Energy gap
- dialuminum trisulfide (Al2S3): 4.1 eV
- FeGa2.724Al0.276: 0.42 eV
- cerium dialuminide: 0 eV
- aluminium antimonide: 1.6 eV
- silver aluminum oxide: 2.95 eV
- Ce3Al11: 0 eV